| Crystal | Gap (eV) |
|---|---|
| lithium iodate (LiIO3) | 4.37 |
| SnI2(O3F)2 | 4.08 |
| zinc orthotitanate | 3.44 |
| EuV2BiO8 | 2.64 |